Se0.5Te0.5 has a 0.75 eV bandgap.

For Ca2CdTeO6, $E_g$ = 3.9 eV.

Manganese(II) telluride is characterized by a bandgap of about 1.3 eV.

Ti2Te2P is a metal ($E_g$ = 0 eV).

Zn3Pb3TeV2O14 has a wider bandgap (3.68 eV) than Cs2ZnGe3Te8 (1.07 eV).

Bi1.1Sb0.9Te2S possesses a bandgap of around 0.36 eV.

Ditellurium iodide possesses a bandgap of approximately 0.69 eV.

The bandgap of Tl4PbTe3 (0.19 eV) is narrower than that of Cd0.277Hg0.723Te (0.2 eV).